For Ca2Si5N8, the band gap is around 4.96 eV. What is the band gap of Mg0.457Mn0.543SiN2? It is approximately 3.6 eV. Nb4N3 has a band gap of 0 eV. It is a metal. The accepted value for the band gap of CuNbN2 is 1.3 eV. For SrLiAl3N4, $E_g$ = 4.7 eV. The accepted value for the band gap of hafnium chloronitride (HfNCl) is about 3.5 eV. The accepted value for the band gap of BaSiN2 is 4.1 eV. The conduction band of C28H20F4N6 lies about 0.81 eV above its valence band. The conduction band of MnZn(GeN2)2 lies approximately 2.6 eV above its valence band. The band gap of Zn2Mo3O8 is 1.9 eV.